Band gap
- Tl2Sn(AsS3)2: 1.68 eV
- As: 0.3 eV
- In0.7Ga0.3As: 0.58 eV
- Ca2CdAs2: 1.0 eV